Laboratory data

Measurements on H2CClF (P21, 30 K) yield a unit cell of 13.39 Å³ per atom. By experiment, one obtains for BH8CN (Pnma, 150 K) a unit cell of a = 11.135 Å, b = 6.558 Å, c = 4.919 Å, 8.16 Å³ per atom. Measurements on SmFe0.5Cr0.5O3 (Pnma, orthorhombic perovskite, Pnma setting) yield a unit cell of a = 5.524 Å, b = 7.659 Å, c = 5.376 Å. Measurements on La2MnNiO6 (P21/c, powder) yield a unit cell of a = 5.464 Å, b = 5.512 Å. By experiment, one obtains for BiMn5Ni2O12 (Im-3, 295 K) a unit cell of a = 7.373 Å. By experiment, one obtains for LiFeO2 (I41/amd, powder, 295 K) a unit cell of a = 4.047 Å, c = 8.746 Å. Measurements on La1.2Sr2.7RuO7.31 (R-3m, powder, trigonal n=2 hexagonal perovskite-related, 300 K) yield a unit cell of a = 5.753 Å. By experiment, one obtains for YbAuIn (P-62m) a unit cell of a = 7.712 Å, c = 4.029 Å. By experiment, one obtains for TbCrO4 (I41/amd, powder) a unit cell of a = 7.165 Å. By experiment, one obtains for NdAgSb2 (P4/nmm, polycrystal) a unit cell of a = 4.335 Å, c = 10.63 Å. Measurements on MgP2H12C6O14 (P-1) yield a unit cell of 9.54 Å³ per atom. Measurements on C7H7BrN2O (P-1, 295 K) yield a unit cell of a = 7.269 Å, b = 7.709 Å, c = 8.403 Å.